SrSiN₂ is a wide-gap material whose energy gap is about 4.2 eV. The energy gap of pentavanadium trisilicide (V₅Si₃) is 0 eV, as it is metallic. The energy gap of YbPd₂Si₂ is 0 eV, as it is metallic. For titanium disilicide (TiSi₂), the energy gap is zero. The energy gap of Ba₈Si₄₆ is 0 eV, as it is metallic. For BaCuSeF, E_g = 3.0 eV. KPAuSe₃ is known to have an energy gap of 1.93 eV. The conduction band of Nb₃Se₅Cl₇ lies approximately 1.49 eV above its valence band. Pb0.88Ge0.12Se's energy gap is about 0.28 eV. AgTlSe₂ (E_g = 0.72 eV) is a semiconductor.